{"formula": "MnCN10H6 (P21/c, 298 K)", "source": "experimental", "unit cell": "11.37 Å³ per atom"}
{"formula": "MgBe2N2 (P-3m1)", "source": "experimental", "unit cell": "a = 2.955 Å, c = 5.088 Å, 7.70 Å³ per atom"}
{"formula": "Tb26Ru8In9 (P4/mbm, polycrystal)", "source": "experimental", "unit cell": "a = 11.872 Å"}
{"formula": "SbRu2C6Cl7O6 (P21/c)", "source": "experimental", "unit cell": "21.08 Å³ per atom"}